Take the bandgap of Sb2Te3 to be approximately 0.3 eV. SbTa3 is a metallic conductor, and has no bandgap. For Ga0.878In0.122As0.113Sb0.887, $E_g$ = 0.58 eV. The bandgap of Dy4GaSbS9 is around 2.58 eV. Another example is ZnSb, with a bandgap of approximately 0.56 eV. The bandgap in RhAsSb amounts to 0.4 eV. ErNi0.96Sb's bandgap is around 0.1 eV. LaAuSb2 has no bandgap: it is a metal. For LaPd2Sb2, the bandgap is zero. Cu2.95SbSe4 is a narrow-gap material whose bandgap is around 0.29 eV.